Table 4. Band gap of some solids
Material	Eg (eV)
ZnGa2GeN4	3.02
GeSe	1.16